Zn₂Te₃O₈ is a wide-gap material. Its band gap is 3.75 eV.

Consider LiLu(MoO₄)₂, which has a band gap of 3.58 eV.

For disilver dimolybdate, the band gap is 2.63 eV.

Europium orthosilicate (Eu₂SiO₄) possesses a band gap of 2.5 eV.